The band gap is 2.81 eV for Cs2Hg3S4, 2.17 eV for CsGaSe3, 4.2 eV for caesium iodate (CsIO3), 2.05 eV for Cs(SbS2)2, 2.81 eV for CsInSe2 and 2.12 eV for CsZnAgS2.